The band gap is 3.83 eV for C2H8CdI2N4S2, 3.9 eV for C14H10, 2.01 eV for Ca5As2(NH)2, 3.8 eV for Cu6Si6O24H12, 4.91 eV for rubidium hydride (RbH) and 3.5 eV for hafnium nitride chloride (HfNCl).